Values from experiment

composition & method & unit cell \\
\hline
LiB3O5 (Pna21, 298 K) & experiment & a = 8.511 Å, b = 7.411 Å, c = 5.173 Å, 9.06 Å³ per atom \\
Y0.98Eu0.02VO4 (I41/amd, 298 K) & experiment & a = 7.118 Å, c = 6.295 Å \\
Sr2Ta2O7 (Cmc21) & experiment & a = 3.94 Å, b = 27.15 Å, c = 5.692 Å, 13.84 Å³ per atom \\
Fe2O3 (R-3c, powder, hematite (corundum type)) & experiment & a = 5.027 Å, c = 13.732 Å \\